Bandgap
- BiSI: 1.63 eV
- SrIBr: 5.7 eV
- LaI3: 3.3 eV
- Tm(IO3)3: 4.1 eV